The band-gap energy is 1.93 eV for Li2HgSnSe4 and 0.9 eV for Cu2HgSnS4.